Table 5. Bandgap of some solids
Material	$E_g$ (eV)
Th3As4	0.43
Tl3AsSe3	1.3